Table 7. Bandgap of some solids
Material	Eg (eV)
Cs3Bi1.6Sb0.4Br9	2.52
Cs3Bi2I6Cl3	2.07
Bi0.6Dy0.4VO4	2.62
CeV2BiO8	1.69